Table 3. Band gap of some solids
Material	E_g (eV)
Ba2Cd(BO2)6	4.59
BaSrZnWO6	3.5